Laboratory data

Mg2Cu3SbO6 (R-3c) | experimental | unit cell a = 5.344 Å, c = 34.327 Å
YNiSn (Pnma, polycrystal) | experimental | unit cell c = 7.665 Å